BiFeWO6
Band gap: 2.35 eV

Ag2CrO4
Band gap: 1.8 eV

RbAu(IO3)4
Band gap: 2.5 eV

AgIn0.95Sn0.05O2
Band gap: 2.05 eV

CoTeO4
Band gap: 2.42 eV

SmInO3
Band gap: 4.12 eV